Forbidden gap
- ZnGeN2: 3.3 eV
- GeS: 1.65 eV
- Sr0.25Pb1.75GeSe4: 1.45 eV
- CuInGeSe4: 1.26 eV
- CaPd2Ge2: 0 eV
- Li2Mg2Ge2S6: 3.18 eV
- Ag2PbGeS4: 1.68 eV
- RbBiGeS4: 2.23 eV
- La5Ge3: 0 eV
- Ag2GeO3: 1.8 eV